TlFeTe₂ is a narrow-gap material. Its band gap is approximately 0.42 eV. FeGe has no band gap: it is a metal.